Reported measurements

## LuRh2 (Fd-3m)
Measured results
unit cell: a = 7.355 Å, 16.58 Å³ per atom

## Na3BP2 (P21/c)
Measured results
unit cell: 23.12 Å³ per atom

## HoGa0.34Si1.56 (Imma, 120 K)
Measured results
unit cell: a = 3.97 Å, b = 4.02 Å, c = 13.401 Å

## MoS0.6Se1.4 (P63/mmc)
Measured results
unit cell: a = 3.249 Å